| Compound | Band-gap energy (eV) |
|---|---|
| BiI0.3Br0.7 | 0.2 |
| Bi₄ClI₃O₄ | 1.81 |
| Cs₃Bi | 0.5 |
| CuBiSeCl₂ | 1.33 |